Cu0.2Ag0.8InTe2 is characterized by a band gap of 0.93 eV. PbGd2Te4 has a 0.46 eV band gap. Te2P2O9's band gap is approximately 4.3 eV. The band gap of SnTe(PbSe)4 is 0.14 eV. The band gap of ThTeO is about 1.45 eV. Take the band gap of YCuTe2 to be 0.6 eV.